Table 9. Band-gap energy of some solids
Material	$E_g$ (eV)
CeScO3	2.91
Lu3Ga5O12	5.53
Ag2CrO4	1.8
TiSnO3	1.82